The band gap is 4.1 eV for K3Ta3Si2O13, 0 eV for NbRuSi, 9.0 eV for SiO2, 5.6 eV for MgSiN2, 0 eV for La3Pd4Si4 and 0 eV for U3Si2.